Some typical values of the band gap are 1.23 eV for CuGaTe2, 0.6 eV for SiSbTe3, 0 eV for ZrTe3, 1.16 eV for Cd3In2Te6, 0.65 eV for Pu2TeO2 and 1.07 eV for Cs2ZnGe3Te8.